For RbPAuSe₃, the band gap is about 1.95 eV. Eg(Rb₃Ta₂AsS₁₁) = 2.21 eV.